B6P has a 3.3 eV bandgap. As0.72P0.28 is characterized by a bandgap of approximately 0.17 eV.